Cs₃Cu₂I₅ is characterized by a band gap of around 3.8 eV. How wide is the band gap in Cs2SnCl5.11Br0.89? It's approximately 4.42 eV.